For YSi3Ni, the band gap is zero.

The band gap of Os2Y is 0 eV, as it is metallic.

YMO (YMnO3) (Eg = 1.28 eV) is a semiconductor.

Yttrium(III) hydride (YH3) is known to have a band gap of 2.45 eV.

What is the band gap of Re2Y? It has none, as it is a metal.

BiSbYO4Cl is a semiconductor whose band gap is 2.35 eV.

Yttrium monophosphide's band gap is 1.0 eV.

Y4Ti(SeO)4 has a 0.32 eV band gap.

What is the band gap of B12Y? It has none, as it is a metal.

Y3Co is a metallic conductor, and has no band gap.